Some typical values of the band-gap energy are 0 eV for LaIrSi, 4.0 eV for La2NiO4, 0 eV for LaBrC, 0 eV for LaCo2AsN, 1.0 eV for LaMnPO and 0 eV for LaRh3Si2.